Take the band gap of Gd₂O₃ to be around 5.3 eV.

The accepted value for the band gap of PbGd₂Te₄ is about 0.46 eV.

For Gd₄Ti(SeO)₄, the band gap is 0.38 eV.

Gd₂Cl₃ ($E_g$ = 0.85 eV) is a semiconductor.

GdTe has no band gap: it is a metal.

GdPdBi is a narrow-gap material with a band gap of approximately 0.08 eV.